Experiments find that VNi2 (Immm, from the experimental phase diagram) has an order-disorder temperature of 1195 K.

Experiments find that CoPt (P4/mmm) has an order-disorder temperature of 1098 K.